Table 8. Bandgap of some solids
Material	E_g (eV)
Cs2Sn2S6	2.44
Cs4PbBr6	3.9
CsSbS6	2.25
CsCdDySe3	2.57